Tetravanadium heptoxide has a 0.15 eV band gap. The valence and conduction bands of nickel orthophosphate (Ni₃(PO₄)₂) are separated by 4.74 eV. Take the band gap of Bi₂InTaO₇ to be about 2.81 eV. With a band gap of 1.82 eV, FeAgO₂ is a semiconductor. Zn₃Ta₂O₈ is a wide-gap material. Its band gap is 4.5 eV. The band gap of Sr₂ScO₃CuS (3.17 eV) is narrower than that of silver sulfite (3.31 eV). LiNb0.75Ta0.25O3 has a band gap of 4.1 eV. GeO₂ (rutile) possesses a band gap of approximately 4.68 eV. CuRhO₂ possesses a band gap of 1.9 eV.